The band gap is 2.4 eV for KCuLa2S6 and 1.75 eV for Cu3N.